| Material | $E_g$ (eV) |
|---|---|
| cadmium diarsenide (CdAs₂) | 1.0 |
| cadmium fluoride (CdF₂) | 8.0 |
| CdSe0.4Te0.6 | 1.4 |
| Sr₂CdGe₂OS₆ | 3.13 |
| CdGa₄Sb₄Te | 0.8 |
| cadmium thiogallate | 3.44 |